The forbidden gap of La4Se3O4 is about 1.89 eV.

For dicalcium cuprate, Eg = 1.7 eV.

With a forbidden gap of 5.76 eV, CsGeB3O7 is an insulator.

The forbidden gap is 3.5 eV in potassium hexatitanate (K2Ti6O13), against 3.0 eV in TiO2 (rutile).

With a forbidden gap of around 1.82 eV, FeAgO2 is a semiconductor.